| Material | Band-gap energy (eV) |
|---|---|
| Mg3(VO4)2 | 3.85 |
| LiLaMgWO6 | 3.7 |